Some typical values of the band gap are 2.08 eV for Ag2SrSiS4, 1.5 eV for Sr2CuO3, 1.88 eV for Sr2InO3CuSe, 4.18 eV for SrNb2O6, 0 eV for SrPdGe3, 3.2 eV for SrTiO3, 0.4 eV for Sr(RuO3)2, 2.95 eV for Sr2ScO3CuSe, 3.14 eV for Sr3Sc2Cu2S2O5 and 2.7 eV for SrGeO3 (Pm-3m).